Bandgap
- SnI2(O3F)2: 4.08 eV
- ytterbium orthoaluminate (YbAlO3): 5.0 eV
- silver bismuthate (AgBiO3): 0.87 eV
- cadmium orthogermanate: 3.15 eV